Cu₃SbSe₃ is a semiconductor. Its band gap is 0.95 eV. Take the band gap of LaS0.813Se0.187F to be approximately 2.53 eV. PbVO₂(SeO₃)F is a semiconductor with a band gap of 2.69 eV. CdTl₂Se₄ exhibits a band gap of around 0.84 eV.